Values from experiment

## W (Im-3m, film): 5d spin moment induced per W atom in a W/Fe multilayer, averaged over the W layer; negative means antiparallel to the Fe spin moment (the source gives neither the measured sample's layer thicknesses nor its interface orientation)
Lab-measured results
value: -0.18 muB per W atom